Experimental results

SmVO4 (I41/a, powder) by measurement -> unit cell a = 5.109 Å